Values from experiment

By experiment, one obtains for C11H7Cl2NS (P21, 294 K) a unit cell of 12.53 Å³ per atom.
By experiment, one obtains for Ba2.67La0.33Sn0.67Sb2.33Se8 (Pnma, orthorhombic Sr3GeSb2Se8 type, Pnma setting, 293 K) a unit cell of a = 12.63 Å, b = 4.626 Å, c = 29.628 Å.
Measurements on TbNiGe (Pnma, 293 K) yield a unit cell of b = 4.29 Å.
Measurements on AgH3BrN (P21/m, 100 K) yield a unit cell of a = 4.193 Å, b = 5.873 Å, c = 6.757 Å.
By experiment, one obtains for Pr4MgOs (F-43m, powder) a unit cell of a = 14.083 Å.
By experiment, one obtains for Rb4GeP4Se12 (Pca21, 293 K) a unit cell of a = 14.188 Å, b = 7.357 Å, c = 24.291 Å, 30.18 Å³ per atom.
By experiment, one obtains for K2PbO3 (Cmc21) a unit cell of a = 10.64 Å, b = 7.09 Å, c = 5.98 Å.
By experiment, one obtains for EuMnBi2 (I4/mmm, tetragonal SrMnBi2-type, 300 K) a unit cell of a = 4.535 Å, c = 22.611 Å.